Measured properties

- HfNbZrTi (Im-3m, bcc solid solution): B0' from third-order Birch-Murnaghan fit: value (experimental) 4 1
- KTaO3 (Pm-3m, 4 K): Mode Grüneisen parameter, -dln(frequency)/dln(volume), of the soft ferroelectric zone-centre TO phonon under hydrostatic pressure at 4 K; positive means the mode stiffens on compression: value (experimental) 460 1
- CdAl2S4 (I-4, powder, 300 K): Pressure derivative of the bulk modulus dB/dP at zero pressure, from a third-order Birch-Murnaghan fit (B0 = 41.2 GPa); positive means it stiffens under hydrostatic compression: value (experimental) 5.4 1
- FeSe (Cmme, powder, 50 K): Fractional coordinate z of Se (height above the Fe plane divided by c) at 0.602 GPa and 50 K (0.2659 at 0.028 GPa): value (experimental) 0.2703 1